| composition | electron–phonon coupling constant, measured |
|---|---|
| Au0.35Pd0.65Te2 (P-3m1, McMillan) | 0.66 |
| ScS (Fm-3m, ceramic, rocksalt, McMillan) | 0.61 |